Table 7. Forbidden gap of some solids
Material	$E_g$ (eV)
AgCl	3.2
CdAg2(PS3)2	2.49
K2Ag2Sn2S6	2.43
Ag8GeS6	1.39
AgGaGeS4	2.8
Ag2CdGeS4	2.32